What is the band gap of HgIBr? It is 2.7 eV.

Another example is Bi4Cl3IO4, with a band gap of 2.24 eV.

The band gap in HoVO4 amounts to 3.79 eV.

What is the band gap of HoMo6Se8? It has none, as it is a metal.

Lu0.5Ho0.5VO4 exhibits a band gap of 3.68 eV.

For HoBi, the band gap is zero.